Experimental results

- TiN (Fm-3m): Vickers hardness (experimental) 23 GPa
- CrB (Cmcm): Vickers hardness (experimental) 19.6 GPa
- OsB (P-6m2): Vickers hardness (experimental) 14.4 GPa
- MoWC2 (P-6m2): Vickers hardness (experimental) 15.3 GPa
- Nb (Im-3m, load 0.49 N): Vickers hardness (experimental) 0.765 GPa
- W2B (I4/mcm, load 0.49 N): Vickers hardness (experimental) 23.7 GPa
- HgS (P3221, load 0.098 N): Vickers hardness (experimental) 0.804 GPa
- Ta0.022Mo0.978 (Im-3m, load 9.81 N, 300 K): Vickers hardness (experimental) 1.82 GPa
- MoB2 (R-3m): Vickers hardness (experimental) 21.2 GPa
- NaBrO3 (P213): Vickers hardness (experimental) 2.31 GPa
- Pt0.861Cu0.139 (Fm-3m, load 9.81 N): Vickers hardness (experimental) 1.28 GPa
- Cr2O3 (R-3c, polycrystal, 98% dense): Vickers hardness (experimental) 24.1 GPa
- NbC (Fm-3m): Vickers hardness (experimental) 18 GPa
- YSe (Fm-3m, polycrystal): Vickers hardness (experimental) 2.2 GPa
- Pd2.9Au0.1Pb (Pm-3m, load 0.147 N): Vickers hardness (experimental) 2.74 GPa
- Hf5Ge3 (P63/mcm, polycrystal): Vickers hardness (experimental) 7.7 GPa
- GaAs (F-43m, load 0.5 N, 295 K): Vickers hardness (experimental) 6.8 GPa
- AlBMo (Cmcm, (010) face): Vickers hardness (experimental) 10.3 GPa
- Cr2B (Fddd, load 0.49 N): Vickers hardness (experimental) 13.2 GPa
- Cu0.952Pt0.990Rh0.012Pb0.004As1.068S1.974 (Cmc21): Vickers hardness (experimental) 1.72 GPa
- Nb4AlC3 (P63/mmc, polycrystal): Vickers hardness (experimental) 3.7 GPa
- SmGa2S4 (Fddd, polycrystal): Vickers hardness (experimental) 2.8 GPa
- Ni1.04Si1.93 (Fm-3m): Vickers hardness (experimental) 10.2 GPa
- Ta2AlC (P63/mmc, polycrystal): Vickers hardness (experimental) 4.4 GPa